The band gap is 4.0 eV for AgCNO, 1.0 eV for Ag6HgSiSe6, 0 eV for CdAg, 0.28 eV for AgPbBiTe3, 0.96 eV for Cu0.88Ag0.1InTe2, 0 eV for Ag5Zn8, 1.05 eV for Ag3CuS2, 0.9 eV for Cu0.68Ag0.3InTe2, 1.4 eV for AgGa0.5In0.5Se2 and 0.3 eV for AgBiTe2.